The bandgap is 2.68 eV for KCeSiS4, 1.2 eV for Ir3Si5, 0 eV for NiSi and 0 eV for CaPtSi3.